Measured properties

## Ne (Fm-3m, by optical transmission, on a film)
Measured results
exciton binding: 4.2 eV